Energy gap
- MnC2(SN)2: 4.2 eV
- Rb2MnP2Se6: 2.41 eV
- MnZn(GeN2)2: 2.6 eV
- MnSiN2: 3.5 eV